How wide is the bandgap in BaZn(TeO3)Cl2? It's 4.48 eV. Zinc sulfide (ZnS) is characterized by a bandgap of 3.67 eV. The bandgap of BaZn2As2 is 0.23 eV. V2Zn3O8 is a semiconductor. Its bandgap is 2.96 eV. The bandgap in Zn3V2TeO10 amounts to 2.96 eV. Zn0.1Cd0.9Te0.1S0.9 has a bandgap of 2.16 eV.